The gap of Ge10Ir4Lu5 is 0 eV, as it is metallic. IrTe2 has a gap of 0 eV. It is a metal. For GeIrTi, the gap is zero. Mg10Ir19B16 has a gap of 0 eV. It is a metal. IrAs2 is a semiconductor whose gap is 1.0 eV. Ir2Lu has a gap of 0 eV. It is a metal. What is the gap of Ir3Si5? It is 1.2 eV. E_g(La3Ir3O11) = 0.06 eV. In3Ir is metallic, so its gap is 0 eV. CeIr3B2 is a metallic conductor, and has no gap.